Forbidden gap
- Zr₃N₄ (I-43d): 1.6 eV
- Pb₃Zr₅: 0 eV
- NiZr: 0 eV
- OsZrP: 0 eV
- ZrNb₆: 0 eV
- dizirconium silicide: 0 eV
- Rb₂ZrCl₄Br₂: 3.78 eV
- zirconium monogermanide (ZrGe): 0 eV
- NaZrCuS₃: 1.4 eV
- GaZr₂: 0 eV